compound	value (measured) [× 10⁻¹¹ per Pa]
SiC (F-43m, film, 295 K): piezoresistance coefficient π44 (off-diagonal resistivity, as a fraction of the unstressed resistivity, per unit of shear stress in the cube axes, tension being positive) of a p-type single-crystal 3C-SiC film on Si(100), at room temperature	18.1
Si (Fd-3m, 295 K): piezoresistance coefficient π12 (relative change of the resistivity along [100] per unit of tensile stress along [010]; positive means that it rises) of lightly doped n-type silicon, at room temperature	53.4